VC is a metal, with no band gap. The conduction band of Lu0.5Dy0.5VO4 lies 3.64 eV above its valence band. PrVO₄ exhibits a band gap of approximately 3.06 eV. GaV is a metallic conductor, and has no band gap. With a band gap of around 2.2 eV, Cu₂V₂O₇ is a semiconductor. V₃In is a metallic conductor, and has no band gap. Sr₄V₂(Se₂O₇)₃ has a 2.66 eV band gap. The band gap in Ca₅Mg₄(VO₄)₆ amounts to about 2.59 eV. The valence and conduction bands of Ni₃V₂O₈ are separated by about 2.29 eV. VTa₃S₆ has a band gap of 0 eV. It is a metal.